## Cu2CoHf3S8 (Fd-3m, ceramic, 95% dense, thiospinel, 298 K)
Experimental results
transverse speed of sound: 2.2 km/s

## Cu2MnHf3S8 (Fd-3m, ceramic, 95% dense, thiospinel, 298 K)
Experimental results
transverse speed of sound: 2.2 km/s

## ZnSnSb2 (I-42d, corrected for porosity, at room temperature, by ultrasonic pulse echo, on a sintered polycrystal of 85% density)
Experimental results
transverse speed of sound: 2.3 km/s

## Mg(HO)2 (P-3m1)
Experimental results
transverse speed of sound: 3.9 km/s

## H2 (P63/mmc, polycrystal, 4.2 K)
Experimental results
transverse speed of sound: 1.2 km/s

## Mg2.99Y0.01Sb2 (P-3m1, 95% dense)
Experimental results
transverse speed of sound: 2 km/s

## MgSiO3 (Pbca)
Experimental results
transverse speed of sound: 4.9 km/s

## CaMg2Sb2 (P-3m1, polycrystal)
Experimental results
transverse speed of sound: 2.7 km/s

## Ba0.42Ni4Sb8.2Sn3.8 (Im-3, 98% dense, 295 K)
Experimental results
transverse speed of sound: 2.4 km/s

## Rh (Fm-3m, polycrystal)
Experimental results
transverse speed of sound: 3.6 km/s